Cs2Sn0.5Ti0.5Br6 is known to have an energy gap of around 1.82 eV.

Os3Th7 is metallic, so its energy gap is 0 eV.